Laboratory data

BaZnSbF (P4/nmm, powder) by measurement -> unit cell c = 9.779 Å